Table 6. Band-gap energy of some solids
Material	Eg (eV)
rubidium hexaiodotellurate (Rb₂TeI₆)	1.43
bismuth triiodide (BiI₃)	1.7